Some typical values of the band gap are 2.07 eV for Cs₃Bi₂I₆Cl₃, 4.17 eV for CsAgCl₂, 3.88 eV for CsPb2Cl0.93Br4.07, 2.5 eV for CsTl0.9Cl3, 3.2 eV for Hg₃Se₂Cl₂, 1.8 eV for InSb₂S₄Cl, 3.5 eV for Hg₂Cl₂, 3.4 eV for CuCl, 3.9 eV for SnCl₂ and 0.9 eV for Rb₄CuSb₂Cl₁₂.